Reported measurements

## SrSiO3 (Pm-3m): Unit-cell volume (one formula unit) of cubic perovskite SrSiO3 extrapolated to zero pressure by a Birch-Murnaghan fit (K0 = 211 GPa, K0' fixed at 4) to ambient-temperature pressure-volume data; the phase itself does not survive release to ambient pressure
Lab-measured results
value: 49.18 A^3

## SiO2 (P3221): Unit-cell volume (three SiO2 units) of alpha-quartz under 19.01 GPa of hydrostatic compression; it shrinks from 113.10 A^3 at ambient pressure
Lab-measured results
value: 87.55 A^3

## LaNbO4 (C2/c, polycrystal, 99% dense): Unit-cell volume (4 formula units) of monoclinic LaNbO4 with 5% of Nb replaced by As, at room temperature (undoped: 332.79 A^3)
Lab-measured results
value: 333 A^3

## KrF2 (P42/mnm, 148 K): Volume of the conventional cell (two KrF2 molecules) of KrF2 in its low-temperature I4/mmm form (alpha-KrF2) instead of P42/mnm, at -125 degC
Lab-measured results
value: 113.32 A^3

## ReO3 (Pm-3m, powder, 280 K): Volume of the hexagonal unit cell (two formula units) of the P6322 polymorph of ReO3 at 280 K, recovered to ambient pressure
Lab-measured results
value: 92.105 A^3

## C2H2Cl4 (P21/c, 295 K): Unit-cell volume (four molecules) of beta-1,1,1,2-tetrachloroethane, P21/c, under a pressure of 2.55 GPa at 295 K; an absolute value, which falls as pressure rises
Lab-measured results
value: 505.7 A^3